Ti0.99Sn0.01O2 has a 3.32 eV band gap. The band gap in lead(II) carbonate amounts to 4.4 eV. Take the band gap of Li₂MnO₃ to be about 2.17 eV. Bi₁₂GeO₂₀ exhibits a band gap of around 3.25 eV. Consider La₃NbO₇, which has a band gap of around 3.9 eV. Sodium iridate possesses a band gap of approximately 0.42 eV.